Y₂C₂Cl₂ is a metal (E_g = 0 eV). For Nb₂CCl₂, the band gap is zero. The band gap of CuHgSCl (1.52 eV) is narrower than that of CsAgCl₂ (4.17 eV). The conduction band of K₂PdCl₄ lies 1.83 eV above its valence band. KBa₂SnS₄Cl has a band gap of 2.3 eV.